## Pr2CuO4 (I4/mmm, powder, 298 K)
Measured results
unit cell: a = 3.96 Å, c = 12.24 Å

## CeAs2Pd3 (C2/m)
Measured results
unit cell: 18.1 Å³ per atom

## Ce2S3 (Pnma)
Measured results
unit cell: a = 7.53 Å, b = 4.1 Å, c = 15.73 Å, 24.3 Å³ per atom

## Mn3Cu0.85Zn0.15N0.90 (Pm-3m, 295 K)
Measured results
unit cell: a = 3.9 Å

## TbCo2Si2 (I4/mmm)
Measured results
unit cell: a = 3.9 Å, c = 9.77 Å, 14.8 Å³ per atom

## CaMn2As2 (P-3m1, powder, trigonal CaAl2Si2-type, hexagonal setting, 300 K)
Measured results
unit cell: a = 4.24 Å, c = 7.03 Å

## InAgO2 (R-3m, 3-layer polytype, powder)
Measured results
unit cell: a = 3.28 Å, c = 18.89 Å

## MgB2 (P6/mmm, hexagonal AlB2-type)
Measured results
unit cell: a = 3.08 Å, c = 3.52 Å

## ZrIr (Pm-3m)
Measured results
unit cell: a = 3.32 Å, 18.3 Å³ per atom

## HCS (P21/c, 293 K)
Measured results
unit cell: 14.5 Å³ per atom

## Pr2MgGe2 (P4/mbm)
Measured results
unit cell: a = 7.46 Å, c = 4.39 Å, 24.4 Å³ per atom

## K2Zn6O7 (P42nm)
Measured results
unit cell: a = 10.91 Å, c = 3.33 Å, 13.2 Å³ per atom

## C10H8CdClN3S (P-1, 293 K)
Measured results
unit cell: 12.0 Å³ per atom

## Ru0.392Rh0.608 (P63/mmc)
Measured results
unit cell: c = 4.32 Å

## C7H4N3OTl (P-1, 120 K)
Measured results
unit cell: 12.1 Å³ per atom

## Mn3Cu0.5Zn0.5N0.95 (Pm-3m, 295 K)
Measured results
unit cell: a = 3.9 Å

## BNi3 (Pnma, polycrystal, 293 K)
Measured results
unit cell: a = 5.22 Å, b = 6.62 Å, c = 4.39 Å

## Na2SrSnS4 (R3c, 296 K)
Measured results
unit cell: a = 23.84 Å, c = 7.12 Å, 24.3 Å³ per atom

## Al1.994Fe0.006SiO5 (Pnnm)
Measured results
unit cell: a = 7.79 Å

## BaCu2P2H2O9 (P212121, 293 K)
Measured results
unit cell: a = 5.16 Å, b = 9.73 Å, c = 14.57 Å, 11.4 Å³ per atom

## InHO2 (Pa-3, powder)
Measured results
unit cell: a = 5.32 Å

## NpSi (Cmcm)
Measured results
unit cell: a = 4.23 Å, b = 12.62 Å, c = 6.31 Å

## VPPbO6 (Pnma, 293 K)
Measured results
unit cell: a = 9.71 Å, b = 13.82 Å, c = 11 Å, 13.7 Å³ per atom

## EuB4O7 (Pmn21, powder)
Measured results
unit cell: b = 4.43 Å

## AgH6C6O4Cl (Cmcm, 78 K)
Measured results
unit cell: a = 7.97 Å, b = 7.86 Å, c = 11.78 Å, 10.2 Å³ per atom

## GeSe (P63mc, nanostructure)
Measured results
unit cell: a = 3.73 Å

## CrBr2 (C2/m, monoclinic ribbon-chain layered, distorted CdI2-type, 100 K)
Measured results
unit cell: a = 7.1 Å

## Si2H6C3Cl4 (P-1, 293 K)
Measured results
unit cell: 15.9 Å³ per atom

## Na3NpO4 (Fmmm, powder, 295 K)
Measured results
unit cell: a = 13.35 Å, b = 9.63 Å, c = 6.67 Å

## Sr9Cd4.27Bi9 (Pbam, 120 K)
Measured results
unit cell: a = 13.19 Å, b = 23.4 Å

## K2PdC2 (P-3m1, powder, 298 K)
Measured results
unit cell: c = 5.28 Å

## Cs2HfI6 (Fm-3m)
Measured results
unit cell: a = 11.61 Å, 43.5 Å³ per atom